Experimental results

formula & method & unit cell \\
\hline
EuAl4Si2Rh (P4/mmm, 295 K) & experiment & a = 4.176 Å, c = 8.289 Å, 18.07 Å³ per atom \\
Mn5O8 (C2/m, powder, 9 K) & experiment & b = 5.718 Å \\
C10H22Cl4Se2Sn (C2/c, 120 K) & experiment & a = 9.186 Å, b = 11.811 Å, c = 17.178 Å \\
Zn0.946Ga0.036S (F-43m) & experiment & a = 5.404 Å \\